| Compound | Band gap (eV) |
|---|---|
| Ca₃Al₂Ge₃O₁₂ | 6.0 |
| Ba₂YTaO₆ | 4.6 |
| DyMn₂O₅ | 1.78 |
| CrO₃ | 2.0 |
| Ba₃(VO₄)₂ | 3.8 |
| BaZr0.8Sn0.2O3 | 4.5 |
| Cd₂Re₂O₇ | 0 |
| Fe₂TiO₅ | 2.2 |
| Bi₄BrI₃O₄ | 1.78 |
| SnWO₄ (α) | 1.7 |